Laboratory data

ZrO2 (P42/nmc, powder): apparent surface enthalpy of tetragonal ZrO2 nanocrystals, averaged over their faces, per area found by nitrogen adsorption by measurement -> value 2.1 J/m2
Fe (Im-3m): Surface free energy of solid bcc (delta) iron between 1673 K and the melting point, averaged over faces rather than for one face (positive is the cost of making surface; uncertainty 10%) by measurement -> value 1.95 J/m2